Table 8. Band gap of some solids
Material	Eg (eV)
Zn0.5Mg0.5Ga2O4	4.75
Cd₃Mg	0
Zn0.95Mg0.05O	3.26
Mg₂CoH₅	2.0
Mg₃(VO₄)₂	3.85
Li₂Mg₂Ge₂S₆	3.18
Mg3Sb1.2Bi0.8	0.24
Na₄MgGe₂Se₆	2.53
Mg₂Cu	0
MgTe	3.5